[experimental] Ni (Fm-3m, at room temperature, on an annealed foil): positron lifetime = 106 ps
[experimental] Pt (Fm-3m, the shortest of the measured bulk lifetimes): positron lifetime = 99 ps